Another example is Na2CaV4O12, with a bandgap of about 2.92 eV. Sr2CaWO6 is a wide-gap material. Its bandgap is 3.6 eV. How wide is the bandgap in Ca2MgSi2O7? It's 7.0 eV. Ca5MnPb3 is a metal, with no bandgap.